Eu4C2N4F5 (P-421c, 294 K) | experimental | unit cell a = 16.053 Å, c = 6.515 Å, 13.99 Å³ per atom
CeMgPb (I4/mmm, powder, 295 K) | experimental | unit cell a = 4.557 Å, c = 16.405 Å
TiSi2 (Fddd) | experimental | unit cell a = 4.8 Å, b = 8.27 Å, c = 8.55 Å
RbAlAs2O7 (P-1) | experimental | unit cell a = 6.241 Å, b = 6.34 Å, c = 8.233 Å
YPdCd (P-62m, powder) | experimental | unit cell a = 7.56 Å
RbAgUSe3 (Cmcm, 153 K) | experimental | unit cell c = 10.814 Å
C8H3O4Pb (C2/m, 298 K) | experimental | unit cell 11.31 Å³ per atom
BaNaP3O9 (P212121) | experimental | unit cell a = 5.785 Å, b = 11.055 Å, c = 12.278 Å, 14.02 Å³ per atom
NbRh (P4/mmm) | experimental | unit cell a = 2.842 Å, c = 3.809 Å, 15.38 Å³ per atom
C8H5N2 (C2, 163 K) | experimental | unit cell 9.84 Å³ per atom
Li2Mn3FeO8 (Fd-3m) | experimental | unit cell a = 8.258 Å
LaS0.108Se0.892F (P4/nmm) | experimental | unit cell a = 4.127 Å, c = 7.127 Å
Sr3Ir4Ge4 (I-43m) | experimental | unit cell a = 7.697 Å
SrBeH4O4 (I41/acd, 293 K) | experimental | unit cell a = 9.554 Å, c = 17.154 Å, 9.79 Å³ per atom
AlF3 (R-3c, powder) | experimental | unit cell a = 4.931 Å, c = 12.446 Å
H4C2BrN3 (P21/c, 291 K) | experimental | unit cell 12.22 Å³ per atom